Ti0.997V0.003O2 exhibits a bandgap of 3.16 eV. The accepted value for the bandgap of EuV2BiO8 is around 2.64 eV. For VH0.5, the bandgap is zero. Lu0.5Tm0.5VO4 ($E_g$ = 3.66 eV) is a wide-gap material.